Energy gap
- AlH3: 3.72 eV
- MnAs3H4S6N: 2.08 eV
- Ni(HO)2: 3.5 eV
- C14H8S2: 3.25 eV
- C24H26N2O2S2: 2.74 eV
- MgSn(OH)6: 4.09 eV
- C10H4N4S4: 2.61 eV
- H2: 15.0 eV
- LaH3: 1.87 eV
- C5H6IN3O2: 2.53 eV